Band gap
- Cd3As1.32P0.68: 0.23 eV
- CoP3: 0.43 eV
- Mo3P: 0 eV
- Ag3PS4: 2.43 eV
- Cd2P3Cl: 1.87 eV
- Rb6(PS5)(P2S10): 2.3 eV